CsBiC4 has a band gap of 0 eV. It is a metal.

CsNdNb2O7 has a wider band gap (3.64 eV) than CsCdSmSe3 (2.47 eV).

CsPbBr1.2Cl1.8 exhibits a band gap of 2.65 eV.

The valence and conduction bands of CsPb2Br5 are separated by 3.4 eV.

Take the band gap of Cs4PbBr6 to be approximately 3.9 eV.